Measured properties

composition	unit cell (experimental)
C24H12 (P21/c, 295 K)	a = 10.09 Å, b = 4.69 Å
TaTiAlO6 (P42/mnm)	a = 4.58 Å
H16PbC4I4N2O2 (P21/c, 173 K)	13.9 Å³ per atom
AlI3 (P21/c)	41.2 Å³ per atom